Laboratory data

GdNi3 (R-3m, roughly) by measurement -> net moment 6.55 μB per formula unit
MnGaGe (P4/nmm, at 4.2 K, from the saturation magnetisation) by measurement -> net moment 1.66 μB per formula unit
Ni2MnSn (Fm-3m) by measurement -> net moment 4.05 μB per formula unit
LaCrSb3 (Pbcm, roughly, in 5 T along the easy axis, at 2 K, by SQUID magnetometry, on a single crystal) by measurement -> net moment 1.61 μB per formula unit
GdTiO3 (Pnma, by magnetometry, on a single crystal) by measurement -> net moment 6 μB per formula unit
MnCoGe (Pnma) by measurement -> net moment 3.86 μB per formula unit
TlCo2S2 (I4/mmm, from the saturation magnetisation) by measurement -> net moment 1.64 μB per formula unit
LuFe2O4 (R-3m, a saturated moment, from the magnetisation) by measurement -> net moment 2.9 μB per formula unit
Tb2Sn2O7 (Fd-3m, the net moment of a non-collinear order, at 0.1 K, by neutron diffraction, on a powder) by measurement -> net moment 4.4 μB per formula unit
UCoAs2 (P4/nmm, roughly) by measurement -> net moment 1.8 μB per formula unit
EuRhIn (Pnma, give or take 0.1, in a field of 5.5 T, at 4 K, from the magnetisation) by measurement -> net moment 6.7 μB per formula unit
Mn3As2 (C2/m, in a field of 10 kOe, at a low temperature, by magnetometry, on a powder) by measurement -> net moment 0.99 μB per formula unit